The energy gap is 0 eV for NpIr2, 0.4 eV for IrAsSb, 0 eV for ZrIr2, 1.64 eV for TaIrGe, 0.26 eV for La2CoIrO6 and 0 eV for IrTi.